BaPS3
Band gap: 4.3 eV

dibarium nitride
Band gap: 0 eV